Band gap
- CuAlGaO4: 1.87 eV
- CaAlSi: 0 eV
- Os4Al13: 0 eV
- Al2O3 (sapphire): 9.0 eV